MgEr2S4 is a semiconductor. Its band gap is 2.38 eV.

MgCu2 has a band gap of 0 eV. It is a metal.